Some typical values of the bandgap are 0 eV for LaCu5, 1.2 eV for copper cadmium germanium selenide, 2.24 eV for Cu0.675Ga0.62Ge0.365S2, 2.49 eV for K3Cu3Th2S7, 0 eV for CuTh2 and 2.15 eV for LiVCuO4.